| composition | unit cell, experimental |
|---|---|
| GaH8CN (C2/c, 150 K) | 10.1 Å³ per atom |